Researchers measured Y3Al5O12 (Ia-3d) and found that its Ce3+ Stokes shift is 0.33 eV.

When CaSc2O4 (Pnma) is measured, the Ce3+ Stokes shift is 0.32 eV.